Energy gap
- NaSbTe₂: 0.47 eV
- NaSn₂As₂: 0 eV
- NaSbO₃: 3.6 eV
- Na₂ZnSe₂: 2.9 eV